magnesium niobate (MgNb₂O₆)
Bandgap: 4.2 eV

magnesium telluride
Bandgap: 3.5 eV